| Crystal | Eg (eV) |
|---|---|
| YB2C2 | 0 |
| Y2Cl3 | 1.14 |